Experimental results

MgV2Cu2O8 (P21/c) by measurement -> unit cell 11.9 Å³ per atom
Sr(AlSi)2 (P-3m1, 90 K) by measurement -> unit cell a = 4.18 Å, c = 7.41 Å
TlBr (Fm-3m, film) by measurement -> unit cell a = 6.56 Å
Na2P2PdO7 (C2/c) by measurement -> unit cell 13.0 Å³ per atom